CaTa₄O₁₁ is a wide-gap material. Its bandgap is 4.4 eV. KGd(WO₄)₂'s bandgap is around 4.3 eV. With a bandgap of approximately 4.03 eV, Li₂W₂O₇ is a wide-gap material. For Ba₃S(GeOS₃), $E_g$ = 3.63 eV.